The conduction band of Pb0.6Ge0.4Se lies about 0.4 eV above its valence band. For Cu2ZnSnS1.84Se2.16, the band gap is 1.27 eV.